CeS has a band gap of 0 eV. It is a metal.

The band gap of RuP4 is approximately 0.38 eV.

RuO2 is a metal, with no band gap.

Ru2Y is metallic, so its band gap is 0 eV.

URuGa is a metal ($E_g$ = 0 eV).

Ru7B3 is a metallic conductor, and has no band gap.